Table 4. Bandgap of some solids
Material	E_g (eV)
Bi₂Te₂Se	0.3
BaBi₂Nb₂O₉	3.3
CsSn0.28Ge0.72Br3	2.3
Cs₃Sb₂Br₉	2.36
Cs2Sn0.25Ti0.75Br6	1.81
Cs1.96K0.04AgBiBr6	1.75
AsSBr	2.5
Cs₂PtBr₆	1.88
CsSnBrCl₂	2.42
CuSe₃Br	2.0